Table 2. Energy gap of some solids
Material	$E_g$ (eV)
CuGa3Se5	1.82
CuAlGaO4	1.87
BaCuTeF	2.3
NbCu3Se4	2.14